TiZnO3 (R-3, powder): Shorter of the two (Zn,Mg)-O bond lengths, averaged over Zn and Mg on the shared site, in ilmenite ZnTiO3 with 60% of the Zn replaced by Mg (absolute length; 2.053 A at 20% Mg) | measured | value 2.024 A
GeTe (Fm-3m, 293 K): Lattice constant b of the Pnma phase (GeTe-III, beta-GeSe type, 4 formula units per cell) that forms from rocksalt GeTe under pressure, measured at 18.8 GPa | measured | value 3.9249 A
NiO (Fm-3m, nanostructure): Fe-O first-shell bond length around Fe in NiO with 10% of the Ni replaced by Fe (absolute length, +/- 0.010 A; shorter than the 2.089 A Ni-O distance of rock-salt NiO) | measured | value 1.993 A
Ba2N (R-3m, powder, 295 K): Lattice constant c (hexagonal axes, across the layers) of R-3m Ba2N compressed to 1.0 GPa at room temperature, with no pressure medium | measured | value 22.079 A
KrF2 (P42/mnm, 148 K): Kr-F bond length in KrF2 in its low-temperature I4/mmm form (alpha-KrF2) instead of P42/mnm, at -125 degC | measured | value 1.894 A
TiB2 (P6/mmm, film): Spacing d001 of the (0001) metal planes, along the stacking direction, inside a ZrB2 layer of a TiB2/ZrB2 superlattice of 3.76 nm period (about 5 to 6 metal planes per layer, Zr/(Zr+Ti) = 0.48), by HRTEM; against a reference 3.53 A for bulk ZrB2 | measured | value 3.57 A
BeO (P63mc, powder, 2373 K): Lattice constant c, at 2100 degC, of the tetragonal P42/mnm (beta) phase, with four BeO per cell, into which wurtzite BeO transforms on heating | measured | value 2.74 A
TiO2 (I41/amd): Lattice constant a of TiO2 in the brookite structure (Pbca); anatase has a = 3.785 A and c = 9.514 A | measured | value 9.184 A
TePb (Fm-3m, 20 K): Ni-Te nearest-neighbour distance around dilute Ni (1e19 per cm3) in PbTe at 20 K, with about 5.3 Te neighbours; far shorter than the host's first-shell distance of 3.23 A. The local structure is NiTe2-like, with some Ni-Ni neighbours, and not that of Ni on an ideal Pb site | measured | value 2.58 A
Mo (Im-3m): Fe-Mo second-neighbour distance around substitutional Fe in ion-implanted bcc Mo (about 2.5 at.% Fe at peak, as implanted, with about a quarter of the neighbouring sites vacant); the second-neighbour distance in pure Mo is 3.147 A | measured | value 3.08 A
Mo3S4 (R-3): Rhombohedral cell edge (the value itself, not a change) of Mo6S4.4Se3.6, which is Mo6S8 with 45% of its S replaced by Se; R-3 in rhombohedral axes, angle 91.92 degrees | measured | value 6.521 A
AlPO4 (P3221, powder): Lattice constant c of AlPO4 in its orthorhombic low-cristobalite form (C2221), instead of berlinite (P3221) | measured | value 7.011 A